GaInO₃
Energy gap: 3.3 eV

GaTe0.6Se0.4
Energy gap: 1.78 eV